KSmGeSe4 has a 2.2 eV energy gap.

Another example is samarium(III) telluride, with an energy gap of 0.7 eV.

What is the energy gap of samarium metal? It has none, as it is a metal.

What is the energy gap of Sm4Se3O4? It is 1.9 eV.

CeIrSi3 is a metal (Eg = 0 eV).

The energy gap of lanthanum monosilicide is 0 eV, as it is metallic.

What is the energy gap of LaRu2Si2? It has none, as it is a metal.

It takes approximately 0.06 eV to lift an electron across the energy gap of iron monosilicide.

Ba1.9Eu0.1MgSi2O7 has a 6.89 eV energy gap.

The accepted value for the energy gap of ReSi1.75 is 0.15 eV.